| Crystal | $E_g$ (eV) |
|---|---|
| BiNi | 0 |
| Yb2Ni12P7 | 0 |
| Ni3Sn | 0 |
| NiOOH | 1.75 |
| U3Bi4Ni3 | 0.1 |
| KNiF3 | 6.2 |
| La2MnNiO6 | 1.4 |
| Ni2P | 0 |
| LaNiPO | 0 |
| Cu2NiSnSe4 | 1.1 |